The band gap of Pb0.6Ge0.4Se is approximately 0.4 eV.

Manganese selenogallate is known to have a band gap of approximately 2.5 eV.

Ag₂ZrF₂(SeO₃)₂ has a band gap of approximately 3.12 eV.

The valence and conduction bands of Na₄MgSi₂Se₆ are separated by 2.85 eV.

It takes 2.07 eV to lift an electron across the band gap of RbPbPSe₄.

Ga0.995B0.005Se's band gap is around 1.96 eV.